## DyZnPO (R-3m)
Lab-measured results
unit cell: a = 3.89 Å